Band gap
- PuPt2: 0 eV
- Pt: 0 eV
- PtBiSe: 0 eV
- PrPt3Si: 0 eV
- PtSi: 0 eV
- PtSn: 0 eV
- PtTe: 0 eV
- ThPt2: 0 eV
- Cs2PtCl6: 2.16 eV
- K2PtI6: 1.36 eV